[measured] CuSO4 (Pnma): unit cell = a = 8.39 Å, b = 6.69 Å, c = 4.83 Å, 11.3 Å³ per atom
[measured] Ag0.262Pd0.738 (Fm-3m, 128 nm): unit cell = a = 3.94 Å
[measured] H4C5O3 (P21/c, 120 K): unit cell = 10.0 Å³ per atom
[measured] Ba3V4O13 (C2/c): unit cell = 16.7 Å³ per atom